Band gap
- Rh4Sn13Sr3: 0 eV
- La2Rh3Ge5: 0 eV
- ruthenium diarsenide (RuAs2): 0.8 eV
- RuTi: 0 eV
- zirconium ruthenium phosphide: 0 eV
- CeRu4P12: 0.08 eV
- MoRuP: 0 eV
- Ru2YZn20: 0 eV
- ruthenium ditelluride (RuTe2): 0.25 eV
- ruthenium diantimonide: 0.3 eV